Table 3. Band gap of some solids
Material	E_g (eV)
LiGaGe₂Se₆	2.64
Li₂SnS₃	2.38
Li₂ZnSiS₄	3.9
LiCu₃TiTe₄	1.34